How wide is the band gap in NaNbO3? It's 3.4 eV.

BaTi4O9 is characterized by a band gap of around 3.7 eV.

What is the band gap of CrVO4? It is around 2.6 eV.

BiO2's band gap is 2.0 eV.

LaNbO4 is a wide-gap material with a band gap of 4.35 eV.

How wide is the band gap in HgO? It's about 2.2 eV.

The conduction band of BaTi(PO4)2 lies approximately 3.8 eV above its valence band.

Sr2IrO4 is known to have a band gap of approximately 0.62 eV.

In(OH)3 is characterized by a band gap of 5.15 eV.

SrGe2O3S2 is a wide-gap material. Its band gap is approximately 3.73 eV.